Take the band gap of CuGaS0.5Se1.5 to be 1.87 eV. Another example is Pr4Se3O4, with a band gap of approximately 1.87 eV. Cu2I2Se6 is a semiconductor whose band gap is 1.95 eV. How wide is the band gap in CuIn3Se5? It's around 1.21 eV. The band gap of GdMo6Se8 is 0 eV, as it is metallic. LaFS0.81Se0.19 is known to have a band gap of 2.53 eV. $E_g$(Li2ZnSnSe4) = 2.0 eV. RhSe3 is a semiconductor. Its band gap is around 0.7 eV. SnS1.88Se0.12 has a 2.01 eV band gap. Take the band gap of MnCu2GeSe4 to be 1.48 eV.